[measured] CaGeO3 (Pnma, 295 K): unit cell = b = 7.45 Å